| Material | Band gap (eV) |
|---|---|
| PrMnO3 | 1.0 |
| Rb2Ba(MoO4)2 | 4.4 |